Li has no energy gap: it is a metal. It takes 3.6 eV to lift an electron across the energy gap of Li4CdGe2S7. Take the energy gap of Li2ZnSiS4 to be about 3.9 eV. The conduction band of Li2In2SiS6 lies about 3.61 eV above its valence band.